Table 9. Band gap of some solids
Material	Eg (eV)
I	1.3
NbI₅	1.0
(K₃I)SmB₁₂(GaS₄)₃	2.35
Co(IO₃)₂	3.7